Band gap
- Ir6In32S21: 1.48 eV
- TiIrSb: 2.4 eV